Hg₂Cl₂ exhibits a bandgap of 3.5 eV. The bandgap of Cu(OH)Cl (2.4 eV) is narrower than that of Hg₃Se₂Cl₂ (3.2 eV). C₁₆H₂₂Cl₆F₂N₂Sn has a bandgap of around 4.24 eV. C₁₆H₂₄Br₂Cl₂CuN₂'s bandgap is about 2.09 eV. The valence and conduction bands of Cs3Sb0.48Bi1.52Cl9 are separated by 2.88 eV. Dysprosium oxide chloride (DyOCl) is an insulator. Its bandgap is around 5.72 eV. Rubidium hexachlorostannate is known to have a bandgap of 4.42 eV. CsHgNCl₂O₃ is known to have a bandgap of about 3.1 eV. Tungsten(VI) dichloride dioxide (WO₂Cl₂) has a bandgap of 2.8 eV.